Some typical values of the band gap are 0.5 eV for Pr₃IrO₇, 2.42 eV for CoTeO₄, 4.07 eV for Ba₃LaNb₃O₁₂ and 7.0 eV for lutetium aluminium garnet (Lu₃Al₅O₁₂).